| Material | $E_g$ (eV) |
|---|---|
| KYGeS4 | 3.15 |
| Rb2Ag2GeSe4 | 1.83 |
| SrGeOSe2 | 3.16 |
| GeS2 | 3.4 |
| Na8Eu2(Ge2S6)2 | 2.15 |
| GePb4Se5 | 0.35 |